Experimental results

According to lab measurements, Ir0.9Cu0.1O2 (P42/mnm) has a unit cell of a = 4.495 Å, c = 3.149 Å.
According to lab measurements, Mn3SnC (Pm-3m, powder, cubic antiperovskite, 300 K) has a unit cell of a = 3.989 Å.